Experimental results

composition	unit cell (experimental)
ThRu2 (Fd-3m)	a = 7.652 Å, 18.67 Å³ per atom